composition	unit cell (measured)
MgMnGe (P4/nmm, powder)	a = 3.949 Å
TmAl2.997Cr0.003B4O12 (R32, 300 K)	a = 9.271 Å
K2ThAs2O8 (P21/c, 293 K)	15.03 Å³ per atom
Cu0.999Ag0.001I (F-43m)	a = 6.06 Å
KAlF4 (Pnma, 293 K)	a = 8.324 Å, b = 7.25 Å, c = 11.887 Å, 14.95 Å³ per atom
La21Fe8Sn7C12 (Fm-3m, 293 K)	a = 16.603 Å, 23.84 Å³ per atom
BaTiO3 (P63/mmc, 296 K)	a = 5.724 Å, c = 13.965 Å, 13.21 Å³ per atom
Rb2SnCl6 (Fm-3m)	a = 10.1 Å, 28.62 Å³ per atom
Ir0.54Cr0.46O2 (P42/mnm, 90 nm)	a = 4.466 Å, c = 3.059 Å
UAs2 (P4/nmm)	a = 3.96 Å, c = 8.12 Å
BaCl2 (Pnma, polycrystal, 295 K)	a = 7.878 Å, b = 4.736 Å, c = 9.436 Å
Ce2NCl3 (Ibam, powder)	c = 6.107 Å
LaNiGe (I41md)	c = 14.403 Å
C3H6N10O3 (P1, 296 K)	a = 3.994 Å, b = 6.999 Å, c = 7.979 Å
AsH4NO2 (P21/c, 100 K)	9.55 Å³ per atom
GaN0.9856O0.0144 (P63mc)	c = 5.186 Å
KGaP4O12 (C2/m)	14.46 Å³ per atom
Gd2Nd3Si4 (P41212, tetragonal, 300 K)	a = 7.812 Å, c = 14.597 Å
NaYCO3F2 (Pnma)	a = 6.301 Å, b = 6.959 Å, c = 9.17 Å, 12.57 Å³ per atom
Eu3GaO6 (Cmc21)	a = 9.028 Å, b = 11.342 Å, c = 5.495 Å
CeZnSbO (P4/nmm, powder, 293 K)	c = 9.487 Å
NdH24C4I3N8O8 (P2/c, 293 K)	12.33 Å³ per atom
Zn0.848Mg0.152O (P63mc)	a = 3.254 Å, c = 5.189 Å
Sn3Se4.99S1.01 (P-3m1)	c = 6.08 Å
NaRu2O4 (P21/c, monoclinic dimerized low-temperature phase, P1121/a, c setting, 300 K)	a = 9.273 Å
Al2Cu0.01Zn0.99O4 (Fd-3m, nanostructure)	a = 8.098 Å
ZnB3Ir4 (Pmmm)	a = 2.8 Å, b = 2.82 Å, c = 23.177 Å, 11.44 Å³ per atom
Cr3Pt (Pm-3n)	a = 4.706 Å, 13.03 Å³ per atom
Fe1.131Ni0.819Co0.006P (P-62m)	c = 3.44 Å
Ba3AlAs3 (Cmce, 200 K)	a = 19.854 Å, b = 6.864 Å, c = 13.285 Å, 32.33 Å³ per atom
C4H5O2 (P21, 291 K)	8.64 Å³ per atom
As3Pb5ClO12 (P21/c)	15.98 Å³ per atom